How wide is the energy gap in TlSbP₂Se₆? It's 1.68 eV.

Tl₅Te₃ has no energy gap: it is a metal.

With an energy gap of 1.17 eV, Tl₂Sn₂S₅ is a semiconductor.

The energy gap of Tl₂Pt₃ is 0 eV, as it is metallic.